- Sr2FeClO3 (P4/nmm): unit cell (experimental) a = 3.924 Å, c = 14.298 Å, 15.72 Å³ per atom
- C6H17O11N2I3 (P21, 293 K): unit cell (experimental) 9.99 Å³ per atom
- C16H8ClI4O4S8 (P-1, 293 K): unit cell (experimental) 16.34 Å³ per atom
- Sr2CuTe0.4W0.6O6 (I4/m): unit cell (experimental) a = 5.432 Å, c = 8.43 Å